Gap
- lithium peroxide: 3.0 eV
- LiSi2N3: 6.4 eV
- Li2BaGeSe4: 2.4 eV
- LiCu3TiSe4: 1.86 eV
- Li0.5Zn0.5Ge1.5Ga0.5N3: 3.27 eV
- Li2BaSiSe4: 2.47 eV
- Li3SrMnN3: 1.11 eV
- LiC12: 0 eV
- LiMgP0.83V0.17O4: 3.9 eV
- SrLiAl3N4: 4.7 eV